Pr2SiO5 (P21/c) by measurement -> unit cell a = 9.253 Å, b = 7.301 Å, c = 6.934 Å
Co0.8Ni0.2Zr2 (I4/mcm, 303 K) by measurement -> unit cell a = 6.375 Å, c = 5.428 Å
CoAs3 (Im-3) by measurement -> unit cell a = 8.204 Å
AgSnF6 (P-1, powder) by measurement -> unit cell a = 5.204 Å, b = 5.253 Å, c = 5.632 Å
K3Nd(BO3)2 (Pnma, 296 K) by measurement -> unit cell a = 9.06 Å, b = 7.153 Å, c = 11.213 Å
CoC6O4N5H13Cl2 (P-1, 298 K) by measurement -> unit cell 10.00 Å³ per atom
Gd (P63/mmc) by measurement -> unit cell a = 3.636 Å, c = 5.783 Å
Ca0.60Sr0.40Co1.93As2 (I4/mmm) by measurement -> unit cell a = 3.972 Å, c = 10.92 Å